It takes around 1.45 eV to lift an electron across the band gap of Ba2As2Se5. Zinc germanium diarsenide exhibits a band gap of 1.15 eV. Rb3Ta2AsS11 is a semiconductor whose band gap is around 2.21 eV. Diarsenic trioxide has a wider band gap (4.0 eV) than CuPbAsS3 (1.33 eV). The conduction band of In3GaAs4 lies around 0.57 eV above its valence band.